Lanthanum dihydride has a band gap of 0 eV. It is a metal.

Take the band gap of Cu₂PHO₅ to be 3.2 eV.